Energy gap
- CsZnAgS2: 2.12 eV
- Ba3In2Ag2Se2O5: 1.44 eV
- AgMg3: 0 eV
- AgF2: 2.2 eV
- Ag2SeO3: 3.72 eV
- Eu3Ag2Ge2Se8: 2.0 eV
- Cs2AgSbBr6: 1.64 eV
- Ag: 0 eV
- Ag3PS4: 2.43 eV
- AgGaS2: 2.7 eV